RhSi₃Th is metallic, so its band gap is 0 eV.

The band gap of ThGa₂ is 0 eV, as it is metallic.

The conduction band of KThCuS₃ lies around 2.95 eV above its valence band.

The band gap of Co₃Th₇ is 0 eV, as it is metallic.

PdTh₂ has no band gap: it is a metal.

CdTe is characterized by a band gap of approximately 1.48 eV.